[measured] Sb2Au (Pa-3, 503 K): Approximate greatest amount of Bi that dissolves in cubic AuSb2, with the Bi atoms replacing Sb, from the Au-Sb-Bi isothermal section at 230 °C: value = 10.5 at.% Bi